For Zn0.9Mn0.1Ga2Se4, E_g = 2.34 eV. Zn5CdSe6 is a semiconductor whose band gap is about 2.43 eV.